lutetia
Band gap: 5.5 eV

LiNb0.55Ta0.45O3
Band gap: 3.97 eV

ZFO
Band gap: 1.9 eV

Hg(CNO)2
Band gap: 4.4 eV

manganic oxide (Mn2O3)
Band gap: 0.45 eV

Bi12SnO20
Band gap: 2.86 eV

Pb4(BO3)2SO4
Band gap: 3.65 eV

calcium ruthenium trioxide (CaRuO3)
Band gap: 0 eV

Li2Nd2Ti3O10
Band gap: 3.65 eV

K3GeS3(OH)(H2O)
Band gap: 3.7 eV